PbTe0.55Se0.35S0.1 is characterized by an energy gap of 0.32 eV.

Li₂MgSnSe₄ is characterized by an energy gap of approximately 2.62 eV.

CdSe has an energy gap of around 1.74 eV.

For Ta₂Se, the energy gap is zero.

How wide is the energy gap in Cd₄GeSe₆? It's around 1.77 eV.

The conduction band of GaSe lies 2.05 eV above its valence band.